Reported measurements

formula, source, unit cell
NdN (Fm-3m), experimental, "a = 5.161 Å, 17.18 Å³ per atom"
LiNiCoF6 (P42/mnm), experimental, "a = 4.611 Å, c = 9.071 Å"
"TmMn2O5 (Pbam, ceramic, orthorhombic Pbam, Pbam setting, 300 K)", experimental, "a = 7.216 Å, b = 8.436 Å, c = 5.654 Å"
"SrMg3SiN4 (I41/a, 293 K)", experimental, "a = 11.495 Å, c = 13.512 Å, 12.40 Å³ per atom"
TiNi (P21/m), experimental, 13.69 Å³ per atom
"LiV2O4 (Fd-3m, 295 K)", experimental, "a = 8.244 Å, 10.00 Å³ per atom"
"Pr26Ru8In9 (P4/mbm, polycrystal)", experimental, c = 16.195 Å
"H6C6BrNO (P21/c, 294 K)", experimental, 10.96 Å³ per atom
Bi2TeSe2 (R-3m), experimental, "a = 4.183 Å, c = 29.137 Å, 29.43 Å³ per atom"
"Na9CrMo6O24 (R-3c, 298 K)", experimental, "a = 14.707 Å, c = 19.175 Å, 14.97 Å³ per atom"
YbRh1.86Co0.14Si2 (I4/mmm), experimental, "a = 4.003 Å, c = 9.846 Å"
"Nd0.4Sm0.4Eu0.4Gd0.4Ho0.4Zr2O7 (Fd-3m, pyrochlore)", experimental, a = 10.556 Å
Fe3Pb8F24 (P-1), experimental, 14.61 Å³ per atom
"SrMnO3 (C2221, 4-layer polytype, powder, 100 K)", experimental, "a = 5.444 Å, b = 9.421 Å, c = 9.063 Å"
"HgMn7O12 (Pnn2, powder, orthorhombic polar charge-ordered 134-perovskite, 100 K)", experimental, "a = 7.223 Å, b = 7.325 Å, c = 7.585 Å"
"V0.8Mo0.2O2 (P42/mnm, tetragonal rutile-type (average structure), 300 K)", experimental, "a = 4.599 Å, c = 2.865 Å"